Nb3Au
Band-gap energy: 0 eV

Cs2Au2Br6
Band-gap energy: 1.6 eV

Ti3Au
Band-gap energy: 0 eV

AuSe
Band-gap energy: 0.6 eV

Ag3AuSe2
Band-gap energy: 0.9 eV

V3Au
Band-gap energy: 0 eV

Cu3Au
Band-gap energy: 0 eV

Au
Band-gap energy: 0 eV

AuTeI
Band-gap energy: 0.9 eV

AuGa2
Band-gap energy: 0 eV